| Compound | Gap (eV) |
|---|---|
| MgB2 | 0 |
| MgSiP2 | 2.03 |
| CaMgSi | 0.26 |
| Zn0.95Mg0.05O | 3.26 |